Zn0.97Cd0.03Se is known to have an energy gap of 2.66 eV.

Another example is CdF2, with an energy gap of approximately 8.0 eV.

Cd0.99Be0.01Te is a semiconductor with an energy gap of around 1.53 eV.

How wide is the energy gap in Ag2CdSiS4? It's approximately 2.56 eV.

Another example is Sr2CdTeO6, with an energy gap of 3.8 eV.

CdAs2 and MnCd4Te5 have energy gaps of 1.0 and 1.72 eV, respectively.

Cs2CdGe3S8 has a 3.38 eV energy gap.

The conduction band of Ca3Cu2O4Cl2 lies 1.4 eV above its valence band.

Ca2GdSbO6 is known to have an energy gap of 4.7 eV.